Reported measurements

compound & method & value [hbar] \\
\hline
SiO2 (P3221): Ground-state spin quantum number S of the centre assigned to Fe4+ (3d4, high spin, no charge compensator) on the tetrahedral Si site of alpha-quartz, from ESR of trace iron in amethyst; S = 2 means four unpaired electrons, a spin moment of about 4 muB per Fe & experiment & 2 \\